Nb4Sn is a metal, with no energy gap.

How wide is the energy gap in CsSnBr2Cl? It's about 2.1 eV.